Table 3. Band gap of some solids
Material	$E_g$ (eV)
IrNb	0
iridium trisilicide	0
Pr₃IrO₇	0.5
yttrium iridate (Y₂Ir₂O₇)	0.4
Zr₂Ir	0
IrV₂	0
B₄Ir₄Tm	0
IrW₃	0
Ir₃Si₅	1.2
IrLaSi₂	0